EuScCuS3
Band gap: 1.63 eV

Zr0.2Ti0.8S3
Band gap: 1.19 eV